Cd2BiVO6 exhibits a band gap of 2.78 eV. The accepted value for the band gap of Ba3GeO is 0.58 eV. How wide is the band gap in Ba3Zn6(TeO6)(Si2O7)2? It's 4.4 eV. UO3 is a semiconductor whose band gap is about 2.3 eV. BiB2O4F possesses a band gap of approximately 4.43 eV. The band gap of Ag2CrO4 (1.8 eV) is narrower than that of GaPO4 (7.1 eV). The conduction band of Zn3V2TeO10 lies 2.96 eV above its valence band. Take the band gap of MgSn(OH)6 to be about 4.09 eV. UTeO has a band gap of 0 eV. It is a metal.